Values from experiment

composition	unit cell (lab-measured)
Mn(BiSe2)2 (C2/m, 295 K)	b = 4.1 Å, c = 15.38 Å
C8H4Cu3IN8 (C2/m, 220 K)	11.9 Å³ per atom
Sr2NbCrO6 (Fm-3m)	a = 7.89 Å
C11H7Cl3N2O (P-1, 294 K)	12.7 Å³ per atom
DyNiAl3 (Pnma, polycrystal)	a = 8.13 Å
NiO (Fm-3m)	a = 4.17 Å, 9.1 Å³ per atom
CsPbBr3 (Pnma)	a = 8.26 Å, b = 11.76 Å, c = 8.21 Å, 39.8 Å³ per atom
NaGaAs2O7 (P21/c, NaAlAs2O7 type, monoclinic, P21/c setting, 293 K)	a = 6.99 Å, b = 8.27 Å, c = 9.68 Å
H7C4N3O (P21/c, 150 K)	8.9 Å³ per atom
ErGe2Pt (Immm)	a = 4.27 Å, b = 8.66 Å, c = 16.2 Å, 18.7 Å³ per atom
Li0.94CoO2 (R-3m)	a = 2.82 Å, c = 14.06 Å
C9H4F4O (P1, 120 K)	11.1 Å³ per atom
BiSBr0.55Cl0.45 (Pnma)	a = 8.03 Å, b = 4.03 Å, c = 9.86 Å
CsBSe3 (P21/c)	28.6 Å³ per atom
LaB6 (Pm-3m, powder, cubic hexaboride, 300 K)	a = 4.16 Å
Zr2Co0.889Ni0.111 (I4/mcm, 303 K)	a = 6.38 Å, c = 5.47 Å